(NH4)2PtI6 is a semiconductor whose band gap is about 1.36 eV.

For Ca5As2(NH)2, the band gap is 2.01 eV.

RbH is a wide-gap material whose band gap is around 4.91 eV.

It takes 3.8 eV to lift an electron across the band gap of C8H6Cl2N2.

It takes approximately 1.85 eV to lift an electron across the band gap of EuH2.

For TiH2, the band gap is zero.

The accepted value for the band gap of C3H7NO2S is around 4.68 eV.

What is the band gap of U3F12(H2O)? It is approximately 3.8 eV.

The accepted value for the band gap of C14H14N2O2 is 2.5 eV.

C28H20F4N6 is a semiconductor with a band gap of around 0.81 eV.